Take the band gap of SbI3(S8)3 to be around 2.52 eV. $E_g$(Li6PS5I) = 3.91 eV.